NbNi₂Ga has a band gap of 0 eV. It is a metal.

Ni0.3333TiS2 is a metallic conductor, and has no band gap.

The band gap of NiHf₂ is 0 eV, as it is metallic.

Ni₃Se₄ is a metallic conductor, and has no band gap.